Task: give the experimental result for TbHC3O6 (Pnma, 296 K).
Answer: unit cell a = 7.014 Å, b = 10.608 Å, c = 6.602 Å, 11.16 Å³ per atom